Some typical values of the gap are 2.22 eV for Rb₄Pb(PSe₄)₂, 3.55 eV for BaNb₂P₂O₁₁, 0.28 eV for MnP₄ (C2/c), 2.2 eV for ZnGeP₂, 2.46 eV for K₂Ce(PO₄)₂, 0 eV for PuP, 2.0 eV for SiP₂, 3.0 eV for K₄GeP₄S₁₂, 0 eV for SrPd₂P₂ and 0.3 eV for CeOs₄P₁₂.